Going from KBiS2 (alloy) to MgDy2S4, the forbidden gap rises from 1.23 eV to 2.38 eV. What is the forbidden gap of CoTa3S6? It has none, as it is a metal. The conduction band of LaS0.108Se0.892F lies about 2.23 eV above its valence band.